Measured properties

compound, source, unit cell
Al2Te5 (C2/m), measured, "a = 13.593 Å, b = 4.153 Å, c = 9.839 Å"
BCl3 (P63/m), measured, "a = 6.08 Å, c = 6.55 Å, 26.21 Å³ per atom"